The valence and conduction bands of Zn0.25Mn0.75Ga2Se4 are separated by 2.52 eV. Pr4Se3O4 possesses a band gap of 1.87 eV. How wide is the band gap in Tl2HgGeSe4? It's 1.28 eV. Take the band gap of Cu2GeS1.2Se1.8 to be about 1.26 eV. Cd3Se3O10's band gap is about 4.39 eV. The band gap of hafnium triselenide is approximately 1.02 eV. For Li2HgSnSe4, the band gap is around 1.93 eV. The band gap in Eu4O4Se3 amounts to approximately 1.26 eV. For Pb0.88Ge0.12Se, the band gap is approximately 0.28 eV. For K2Ag2GeSe4, $E_g$ = 2.0 eV.